Experimental results

| composition | smallest direct gap [eV], experimental |
|---|---|
| WSe2 (P63/mmc, spectroscopic ellipsometry) | 1.6 |
| CdI2 (P63mc, at an unstated temperature, by optical reflectivity, on a single crystal) | 3.8 |
| WSe2 (P63/mmc, as the energy of the A exciton, extrapolated to 0 K, by reflectance contrast spectroscopy, on a flake 20 nm thick) | 1.7 |
| InBr (Cmcm, polarised reflection, 2 K) | 2.3 |
| CuSbS2 (Pnma, powder, orthorhombic chalcostibite, UV-VIS-NIR diffuse reflectance) | 1.4 |
| AlCr(CuO2)2 (R-3m, transmittance) | 3.2 |
| BP (F-43m, film, photo- and electroreflectance) | 4.2 |
| Sb2Se3 (Pnma, film, 295 K) | 1.2 |
| FeSi (P213, infrared reflectivity and THz spectroscopy, 4.2 K) | 0.1 |